Table 6. Band gap of some solids
Material	E_g (eV)
Ba3Ge2O4Te3	2.08
Tl2Mn2O7	1.6
Sr3Ti2O5F4	3.51
neodymium orthoferrite (NdFeO3)	2.06